Hg2Na has no band gap: it is a metal. Tl2SnHgSe4 is known to have a band gap of 1.26 eV.